Some typical values of the bandgap are 0.17 eV for Bi(SbTe2)3 and 0 eV for Mo6Te8.